Table 5. Bandgap of some solids
Material	$E_g$ (eV)
SnB₂O₃F₂	5.1
BAs	1.82